BaHf0.54Zr0.46S3
Band gap: 1.94 eV

Ba1.8H2.6I
Band gap: 3.1 eV